Some typical values of the bandgap are 0.38 eV for Ge0.825Sn0.175, 0 eV for Fe₂Ge₂Yb, 0 eV for URh₂Ge₂ and 0 eV for LaIrGe₃.